Values from experiment

- ZnH8C4N8Cl2 (P-1): unit cell (experimental) 12.4 Å³ per atom
- V2CoO4 (Fd-3m, powder, 300 K): unit cell (experimental) a = 8.41 Å
- Ho3Si3O10F (P21/c): unit cell (experimental) 12.3 Å³ per atom
- LuBi2IO4 (P4/mmm): unit cell (experimental) a = 3.87 Å, c = 9.55 Å, 17.9 Å³ per atom
- NaCrSi0.5Ge1.5O6 (C2/c, 10 K): unit cell (experimental) a = 9.82 Å, b = 8.81 Å, c = 5.41 Å
- SnSb2Te4 (R-3m, powder, rhombohedral septuple-layer, hexagonal setting): unit cell (experimental) c = 41.63 Å
- ZnMn2O4 (I41/amd, powder): unit cell (experimental) c = 9.24 Å
- Sr2Au6.18Al2.82 (R-3c): unit cell (experimental) a = 8.45 Å, c = 21.77 Å
- CaP2O6 (P21/c): unit cell (experimental) 12.7 Å³ per atom
- Mn0.5Co0.5Sb2O4 (P42/mbc, 300 K): unit cell (experimental) a = 8.6 Å, c = 5.96 Å
- DyAgGe (P-62m): unit cell (experimental) a = 7.11 Å, c = 4.2 Å
- Sn0.95Al0.05O2 (P42/mnm, nanostructure): unit cell (experimental) a = 4.73 Å, c = 3.18 Å
- Na2MgH32S2O24 (P-1, 298 K): unit cell (experimental) 9.2 Å³ per atom
- MnGeCoRu (Fm-3m, 295 K): unit cell (experimental) a = 5.88 Å
- Cd2BiVO6 (Cmc21, 293 K): unit cell (experimental) a = 8.65 Å, b = 11.47 Å, c = 5.65 Å
- Ge3Ru2 (Pbcn): unit cell (experimental) a = 11.44 Å, b = 9.24 Å, c = 5.72 Å, 15.1 Å³ per atom
- TmBi2BrO4 (P4/mmm, powder): unit cell (experimental) a = 3.85 Å, c = 9.14 Å
- CuBH4ClO4 (P4/n): unit cell (experimental) a = 6.17 Å, c = 5.59 Å, 9.7 Å³ per atom
- Tm(SiPd)2 (I4/mmm): unit cell (experimental) a = 4.1 Å, c = 9.88 Å
- KNi4P3O12 (Pnnm): unit cell (experimental) a = 9.48 Å, b = 16.21 Å, c = 6.15 Å, 11.8 Å³ per atom
- CePdAl (P-62m): unit cell (experimental) a = 7.22 Å, c = 4.23 Å
- C2H2ON3 (P21/c, 170 K): unit cell (experimental) 10.6 Å³ per atom
- Cr2S3O12 (R-3): unit cell (experimental) a = 8.12 Å, c = 21.94 Å, 12.3 Å³ per atom
- Ga8BIr4 (I41/acd): unit cell (experimental) a = 8.54 Å, c = 21.06 Å, 14.8 Å³ per atom
- Co2FeGe (Fm-3m, powder): unit cell (experimental) a = 5.74 Å
- BaSn3 (P63/mmc, hexagonal Ni3Sn type, 120 K): unit cell (experimental) a = 7.23 Å, c = 5.47 Å
- Zr0.29Hf0.71NiSn (F-43m): unit cell (experimental) a = 6.09 Å
- ZnH24IrC20N8F6 (P42/n, 122 K): unit cell (experimental) a = 12.45 Å, c = 8.14 Å, 10.5 Å³ per atom
- YbNiAl (P-62m, powder, hexagonal ZrNiAl type, 300 K): unit cell (experimental) a = 6.96 Å, c = 3.77 Å
- NaSi3BO8 (P-1): unit cell (experimental) 11.3 Å³ per atom
- HoH7C6O8 (P21/c, 296 K): unit cell (experimental) 10.7 Å³ per atom
- Na2BeO2 (P21): unit cell (experimental) 11.9 Å³ per atom